Values from experiment

formula & method & value [cm-1/GPa] \\
\hline
SnSb2Te4 (R-3m): A1g(2), linear coefficient & experiment & 4.6 \\
CaCu3Ti4O12 (Im-3, ceramic, cubic complex perovskite): Ag(1) at 444 cm-1, linear fit 0-5.32 GPa & experiment & 1.47 \\
BN (P63/mmc, hexagonal (hBN)): low-frequency E2g Raman mode & experiment & 5 \\
CdCr2O4 (Fd-3m, cubic normal spinel, 300 K): T1u infrared mode (1), highest-frequency TO mode & experiment & 5.41 \\
LiNbO3 (R3c, ferroelectric): E(TO2), uniaxial compression along y, Z(XX)Z geometry; positive = hardening under compression & experiment & 3.16 \\
GdMnO3 (Pnma, powder, orthorhombic perovskite, 300 K): Ag mode at 502 cm-1, 0-20 GPa & experiment & 2.82 \\
MgCO3 (R-3c, polycrystal, 300 K): Pressure slope of the upper Raman-active lattice mode (Eg, 329 cm-1 at zero pressure) of magnesite under quasi-hydrostatic compression, not biaxial strain; positive means the frequency rises with pressure (uncertainty 0.1) & experiment & 4.7 \\
AlN (P63mc, wurtzite, 300 K): E1(TO) linear coefficient, run 2 (methanol-ethanol medium) & experiment & 4.55 \\